Eg(Nb₃O₇F) = 3.39 eV.

Eg(K₂V₃O₈) = 0.5 eV.